Band gap
- CsHfCuSe3: 1.2 eV
- zinc indium selenide: 1.82 eV
- K0.8Fe1.6Se2: 0.5 eV
- Sr3Ge2O4Se3: 2.96 eV
- CuSeTe: 0 eV
- Sn2SbSe2I3: 1.22 eV